Some typical values of the bandgap are 1.7 eV for AgCd2GaSe4, 2.13 eV for TlErP2Se6, 0.25 eV for Bi2TeSe2, 2.4 eV for SiSe2, 1.87 eV for Nd4Se3O4, 1.6 eV for In4SnSe4, 1.3 eV for FePSe3, 2.21 eV for CuAl0.5Ga0.5Se2, 2.61 eV for Zn0.92Cd0.08Se and 1.85 eV for KHgSbSe3.